Forbidden gap
- Mg: 0 eV
- MgTe: 3.5 eV
- MgGeO3: 5.68 eV
- Mg3Pb3TeP2O14: 4.96 eV